The accepted value for the energy gap of PrVO₄ is 3.06 eV. Ti₄Ir₂O is a metallic conductor, and has no energy gap.